composition, source, bulk modulus [GPa]
Zn0.74Fe0.18Mg0.08Al1.99O4 (Fd-3m), measured, 209